Ba2Bi3 is a metal, with no energy gap.

The accepted value for the energy gap of Ba2ScTaO6 is 4.66 eV.

The valence and conduction bands of Ba2CdTeO6 are separated by 3.3 eV.

What is the energy gap of BaZnBi2? It has none, as it is a metal.

Ba4SiSb2Se11 and Li2BaGeS4 have energy gaps of 1.43 and 3.66 eV, respectively.